The gap of Nb2CS2 is 0 eV, as it is metallic. Nb2AlC is a metallic conductor, and has no gap.